Experimental results

ZnS (F-43m, film, 295 K): Initial slope dEg/dx of the room-temperature band gap of ZnS1-xTex at the ZnS end (x = 0), per unit fraction x of S replaced by Te: the linear coefficient of the wide-range fit Eg(x) = 3.73 - 5.27x + 3.80x^2 eV to measured gaps; negative means Te narrows the gap by measurement -> value -5.27 eV per unit x